CeIr2B2 has no band gap: it is a metal.

What is the band gap of CeAl3? It has none, as it is a metal.

CeRuSi is a metal, with no band gap.

ZnCe6Si2S14 (Eg = 1.8 eV) is a semiconductor.